| formula | value [K per % Ca], experimental |
|---|---|
| SrTiO3 (Pm-3m): Linear rise of the cubic-to-tetragonal antiferrodistortive (octahedral tilt) transition temperature of SrTiO3 per 1% of Sr replaced by Ca, for Ca up to 0.91% | 35 |